| Compound | E_g (eV) |
|---|---|
| CsPbBr0.3Cl2.7 | 2.86 |
| Au2Pb | 0 |
| Pb4SCl6 | 2.5 |
| PbBi2O6 | 1.92 |
| lead(II) selenide (PbSe) | 0.27 |
| Pb19As26S58 | 1.59 |
| Pb0.6Ge0.4Se | 0.4 |
| PbBi2Se4 | 0.32 |
| CsPb2Cl0.93Br4.07 | 3.88 |
| Pb2WO5 (C2/m) | 3.9 |